Laboratory data

| formula | thermal conductivity [W/(m K)], lab-measured |
|---|---|
| TlCuZrSe3 (Cmcm, 295 K) | 0.88 |
| In2Cu0.9AgTe4 (I-42d, 295 K) | 1.4 |
| C (P63/mmc, polycrystal, along c, 295 K) | 6.5 |
| TiS2 (P-3m1, in the basal plane, subtracted, 300 K) | 6.3 |
| BaTiS3 (P63cm, in the basal plane, 295 K) | 0.38 |
| SnSe2 (P-3m1, film, 190 nm, along c, 300 K) | 0.83 |
| AgBiSe2 (Fm-3m, 300 K) | 0.62 |
| AgBi3S5 (C2/m, polycrystal, subtracted, 300 K) | 0.5 |